| Crystal | E_g (eV) |
|---|---|
| InAs0.76P0.24 | 0.61 |
| europium iron arsenide | 0 |
| indium arsenide (InAs) | 0.36 |
| cobalt diarsenide | 0.35 |